The conduction band of BaTi4O9 lies around 3.7 eV above its valence band.

For TiSe2, E_g = 0.08 eV.

Re24Ti5 is a metal, with no band gap.

La4Ti3O12 is a wide-gap material. Its band gap is around 3.9 eV.

What is the band gap of Zr0.2Ti0.8S3? It is 1.19 eV.

Sr2TiO4 is a wide-gap material with a band gap of approximately 3.52 eV.